BeGeN2 has a forbidden gap of approximately 4.9 eV. Take the forbidden gap of MnC2(SN)2 to be 4.2 eV. CaMg2AlN3 is a wide-gap material. Its forbidden gap is about 3.54 eV. Nb3Al2N is metallic, so its forbidden gap is 0 eV. Th3N4 is characterized by a forbidden gap of approximately 1.7 eV. The forbidden gap in YTaN2O amounts to 2.1 eV. For Li0.8Zn0.2Ge1.8Ga0.2N3, $E_g$ = 3.54 eV. V3N is metallic, so its forbidden gap is 0 eV. The valence and conduction bands of NiC2(SN)2 are separated by 2.5 eV. AlN ($E_g$ = 6.2 eV) is an insulator.